| Material | Eg (eV) |
|---|---|
| CuInGeSe4 | 1.26 |
| Li3InP2 | 1.99 |
| Cd(InTe2)2 | 1.15 |
| Ga0.4In1.6Se3 | 2.04 |
| In8S2.82Te12.18 | 1.12 |
| In(PO3)3 | 5.6 |
| LiIn(IO3)4 | 4.27 |
| Eu3InP3 | 0.5 |
| Ir6In32S21 | 1.48 |
| InPS4 | 3.44 |